Forbidden gap
- NaYbS2: 2.7 eV
- Ni3Bi2S2: 0 eV
- Hf3SeS5: 1.73 eV
- Sn2SbS1.8Se0.2I3: 1.6 eV
- Li2CoSn3S8: 1.36 eV
- Zn2In2S5: 2.62 eV
- tungsten disulphide (WS2): 1.35 eV
- C2H8CdI2N4S2: 3.83 eV
- ZnYb2S4: 2.5 eV
- Na2BaSnS4: 3.27 eV